formula	unit cell (lab-measured)
C9H4Cl3IO (C2/c, 296 K)	a = 31.1 Å, b = 5.381 Å, c = 13.861 Å